E_g(KSnAs) = 0.65 eV. KPb2C2O6F possesses a band gap of 3.9 eV. Another example is K2PdC2, with a band gap of around 2.55 eV. The band gap of K2Ti4O9 is 3.54 eV. KGd(WO4)2 (E_g = 4.3 eV) is a wide-gap material. For K2PdCl4, the band gap is approximately 1.83 eV. The band gap is 2.35 eV in (K3I)SmB12(GaS4)3, against 2.2 eV in K2CdSnS4. KI (E_g = 6.2 eV) is an insulator. The conduction band of K2Au4CdS4 lies about 2.79 eV above its valence band.